- Gd (P63/mmc, above the Fermi level, by bremsstrahlung isochromat spectroscopy): empty 4f level (lab-measured) 4.2 eV